How wide is the bandgap in C18H42Bi2I9N3? It's 2.02 eV. The conduction band of H2 lies about 15.0 eV above its valence band.